Band gap
- sodium bismuthate(V): 2.6 eV
- Ag0.65Bi0.45I2: 1.5 eV
- AgBi(PSe3)2: 1.4 eV
- BiB2O4(OH): 4.28 eV